Reported measurements

By experiment, one obtains for BN (P63/mmc, nanostructure, 1 layer, in the basal plane, 295 K) a thermal conductivity of the isotopically enriched crystal of 958 W/(m K).